Experimental results

Task: give the experimental result for Li4BH10N3 (I213, 293 K).
Answer: unit cell a = 10.674 Å, 8.44 Å³ per atom

Q: What unit cell has been measured for Ba2HfS4 (I4/mmm, powder)?
A: a = 4.834 Å, c = 15.842 Å.

Q: What unit cell has been measured for AgSbSe2F6 (C2/c, 173 K)?
A: 18.30 Å³ per atom.

Q: What unit cell has been measured for H17C6NO6 (P-1, 150 K)?
A: 9.26 Å³ per atom.

Task: give the experimental result for SrPt4P6 (C2/c).
Answer: unit cell b = 7.984 Å

Task: give the experimental result for Sn (Fd-3m).
Answer: unit cell a = 6.491 Å, 34.19 Å³ per atom

Q: What unit cell has been measured for TbSiPt (Pnma)?
A: a = 7.013 Å, b = 4.271 Å, c = 7.402 Å, 18.48 Å³ per atom.

Q: What unit cell has been measured for NaC2N3 (P21/c, 295 K)?
A: 12.49 Å³ per atom.

Task: give the experimental result for BiVO4 (I41/amd, powder).
Answer: unit cell a = 7.3 Å, c = 6.457 Å

Q: What unit cell has been measured for Sr2Ru0.5Fe0.5O4 (I4/mmm)?
A: a = 3.902 Å, c = 12.594 Å.

Q: What unit cell has been measured for H5C5N2Cl (P21/c, 298 K)?
A: 11.54 Å³ per atom.

Q: What unit cell has been measured for Ba3MnNb2O9 (P-3m1, powder, 1.5 K)?
A: a = 5.804 Å, c = 7.133 Å.

Q: What unit cell has been measured for P2H9NO8 (P21/c)?
A: 8.93 Å³ per atom.

Q: What unit cell has been measured for TlH12C4Br4N5 (P21/c, 293 K)?
A: 13.97 Å³ per atom.

Q: What unit cell has been measured for YbNiAs (P63/mmc)?
A: a = 4.019 Å, c = 14.885 Å.

Q: What unit cell has been measured for LuCuMg2 (Pmma, polycrystal)?
A: a = 13.409 Å, b = 3.666 Å, c = 13.773 Å.

Task: give the experimental result for MoO3 (P21/c).
Answer: unit cell 13.34 Å³ per atom

Task: give the experimental result for Eu3BeO5 (P21/c).
Answer: unit cell 12.28 Å³ per atom

Task: give the experimental result for ZnH6C5N8 (P3121, 195 K).
Answer: unit cell a = 9.696 Å, c = 20.126 Å, 13.66 Å³ per atom

Task: give the experimental result for Na2C2O7N8H6 (C2, 153 K).
Answer: unit cell 10.41 Å³ per atom

Task: give the experimental result for WTe2 (Pmn21, monolayer, 1T' monolayer).
Answer: unit cell a = 3.5 Å

Q: What unit cell has been measured for Zn2P3S9 (C2/m)?
A: 22.62 Å³ per atom.

Q: What unit cell has been measured for NaDyGeO4 (Pnma, polycrystal, 295 K)?
A: a = 11.44 Å, b = 6.484 Å, c = 5.276 Å.

Q: What unit cell has been measured for Ni1.68Fe1.33P0.99 (I-4)?
A: a = 9.017 Å, c = 4.449 Å.